| Crystal | E_g (eV) |
|---|---|
| Hg₄Na | 0 |
| In0.8Ga1.2HgSe4 | 1.89 |